Co2B (I4/mcm, below a spin reorientation at 72 K, at a low temperature, from magnetisation curves, on a single crystal) | experimental | direction of the moments along c
HoNi2B2C (I4/mmm, of the Ho moments, below about 5 K, for Ho) | experimental | direction of the moments along [110]
Ta2NiO6 (P42/mnm, by neutron diffraction, on a powder) | experimental | direction of the moments along [110]
MnAlGe (P4/nmm, at 2 K, by magnetometry, on a single crystal) | experimental | direction of the moments along c
Ba2CoGe2O7 (P-421m, at 3.5 K, by neutron diffraction, on a single crystal) | experimental | direction of the moments in the basal plane
Co (P63/mmc) | experimental | direction of the moments along c
GdVO4 (I41/amd) | experimental | direction of the moments along c
CaMn7O12 (R-3, in a helix) | experimental | direction of the moments in the basal plane
ZrZn2 (Fd-3m, at 5 K, by magnetisation, on a single crystal) | experimental | direction of the moments along [111]
HoFeO3 (Pnma, of the Fe moments, at 2.5 K, by neutron diffraction, on a single crystal, for Fe) | experimental | direction of the moments along the 7.6 Å axis
NiWO4 (P2/c, tilted by 19.4° towards the 4.6 Å axis, below 62 K, by magnetic susceptibility, on a single crystal) | experimental | direction of the moments close to the 4.9 Å axis
RbMnF3 (Pm-3m, on a single crystal) | experimental | direction of the moments along [111]
Ce2RhIn8 (P4/mmm, by neutron diffraction, on a single crystal) | experimental | direction of the moments tilted by 38° from c towards the basal plane
EuNi2As2 (I4/mmm, of the Eu moments, at 2 K, by neutron diffraction, on a single crystal, for Eu) | experimental | direction of the moments in the basal plane
CeRuPO (P4/nmm, of the Ce moments, though the saturation moment is larger in the basal plane, at 2 K, from magnetisation curves, on a single crystal, for Ce) | experimental | direction of the moments along c
Mn4Nb2O9 (P-3c1, down to 3 K, by magnetometry, on a single crystal) | experimental | direction of the moments along c
Sr3NiRhO6 (R-3c, at 5 K, by neutron diffraction, on a powder) | experimental | direction of the moments along c
BaMn2Bi2 (I4/mmm, at 4 K, by neutron diffraction, on a single crystal) | experimental | direction of the moments along c
Ba2NiWO6 (Fm-3m, at 4.2 K, by neutron diffraction, on a polycrystal) | experimental | direction of the moments perpendicular to [111]
Er2Ti2O7 (Fd-3m, at 0.3 K, by neutron diffraction, on a single crystal) | experimental | direction of the moments along ⟨211⟩, perpendicular to each Er site's own ⟨111⟩ axis
AlCuHo (P-62m) | experimental | direction of the moments in the basal plane
Pr5Si3 (I4/mcm, down to 3 K, by magnetisation, on a single crystal) | experimental | direction of the moments in the basal plane
NdRhSn (P-62m, on a single crystal) | experimental | direction of the moments along c
Ni(SbO3)2 (P42/mnm) | experimental | direction of the moments along [110]
UNi2Si2 (I4/mmm, of the U moments, below 123 K, by neutron diffraction, on a single crystal, for U) | experimental | direction of the moments along c
MnBi (P63/mmc, though along c near room temperature, at 5 K, by magnetisation measurements, on a single crystal) | experimental | direction of the moments in the basal plane